Some typical values of the gap are 0 eV for YNiGe3, 0 eV for YbNiSn, 0 eV for Ni21Zr8 and 3.76 eV for Sn0.97Ni0.03O2.